Bi2Sn2O7 has a band gap of 2.75 eV. Cs4Cd(BiCl6)2 possesses a band gap of approximately 3.2 eV. PbBiO2Cl ($E_g$ = 2.55 eV) is a semiconductor. What is the band gap of Pd3Bi2Se2? It has none, as it is a metal. The valence and conduction bands of BiSeI are separated by 1.32 eV. What is the band gap of LaPdBi? It is around 0.05 eV. For MnBi, the band gap is zero. $E_g$(BiYWO6) = 2.71 eV. Bi2OS2 ($E_g$ = 0.99 eV) is a semiconductor. Bi3In5 has a band gap of 0 eV. It is a metal.